The valence and conduction bands of Ca5In2Sb6 are separated by about 0.64 eV. The band gap of AuIn is 0 eV, as it is metallic. In3As1.989P1.011 is a semiconductor with a band gap of around 0.7 eV. ZnIn2Se4 has a band gap of about 1.82 eV. The band gap of CuGa0.95In0.05S2 is approximately 2.41 eV. What is the band gap of Ba2GdInSe5? It is approximately 2.24 eV. BaSrInO3F's band gap is 4.08 eV. AgInS2 (chalcopyrite) has a 1.9 eV band gap. InPS4 is characterized by a band gap of 3.44 eV. Take the band gap of Ba2BiInS5 to be approximately 1.55 eV.